Bandgap
- Sr0.95Ti0.95Cu0.05O3: 3.27 eV
- BaSrInO3F: 4.08 eV
- Sr4Ta2O9: 4.81 eV
- Sr3AlSb3: 0.7 eV
- Sr2GaO3CuSe: 1.86 eV
- SrHgSnS4: 2.72 eV